Laboratory data

Experiments find that LiGa2AgSe4 (I-42d, 296 K) has a unit cell of a = 5.929 Å, c = 10.79 Å. Experiments find that Ag2Pt (Fm-3m) has a unit cell of a = 4.012 Å. Experiments find that Zr3O (P6322, powder) has a unit cell of a = 5.617 Å, c = 5.185 Å. Experiments find that Cu3Sb0.98Sn0.02Se3.75S0.25 (I-42m, tetragonal permingeatite) has a unit cell of a = 5.636 Å, c = 11.223 Å. Experiment gives C6H16I4N2Pb (Pc, 298 K) a unit cell of 14.30 Å³ per atom. Experiment gives NaSm2IrO6 (P21/c, 294 K) a unit cell of 12.66 Å³ per atom. Experiment gives Ba0.8Eu0.2TiO3 (Pm-3m, 90% dense, 295 K) a unit cell of a = 3.986 Å. Experiments find that YSeO3F (P21/c) has a unit cell of a = 6.577 Å, b = 6.897 Å, c = 7.173 Å. Experiment gives SrAgSb (P63/mmc) a unit cell of a = 4.763 Å, c = 8.534 Å. Experiment gives CuInSe2 (I-42d, powder, 300 K) a unit cell of a = 5.784 Å, c = 11.622 Å. Experiment gives BaCu2SnS4 (P3221, 296 K) a unit cell of a = 6.353 Å. Experiments find that Fe5B2.12P0.88 (I4/mcm) has a unit cell of a = 5.485 Å, c = 10.348 Å. Experiments find that ZrCl3 (P63/mcm) has a unit cell of a = 6.383 Å, c = 6.139 Å. Experiment gives Li2PdO2 (Immm) a unit cell of a = 2.975 Å, b = 3.74 Å, c = 9.354 Å, 10.41 Å³ per atom. Experiments find that ZrRhSn (P-62c) has a unit cell of a = 7.342 Å, c = 7.218 Å. Experiment gives Cu2GeSe3 (Imm2) a unit cell of a = 11.86 Å, b = 3.96 Å, c = 5.485 Å.